MgSnN₂ has an energy gap of 2.3 eV.

BaSnO₃ is a wide-gap material. Its energy gap is about 3.1 eV.

Take the energy gap of Cs₂Sn₂S₆ to be 2.44 eV.

CsSnCl1.5Br1.5 possesses an energy gap of 2.26 eV.

For SnS0.83Se1.17, the energy gap is 1.53 eV.

The energy gap in CsSn0.66Ge0.34Br3 amounts to around 1.9 eV.

SnS1.74Se0.26 possesses an energy gap of 1.92 eV.

SnTe is known to have an energy gap of 0.18 eV.

Tl₂Sn₂S₅ is a semiconductor. Its energy gap is around 1.17 eV.

Another example is Cu2ZnSn0.1Ge0.9S4, with an energy gap of approximately 2.2 eV.